Eg(CuInS0.4Se1.6) = 0.99 eV.

Take the bandgap of Ba2In2Si3O10S to be around 4.64 eV.